Take the forbidden gap of BaAl2B2O7 to be 6.19 eV. Tungsten diboride is a metallic conductor, and has no forbidden gap.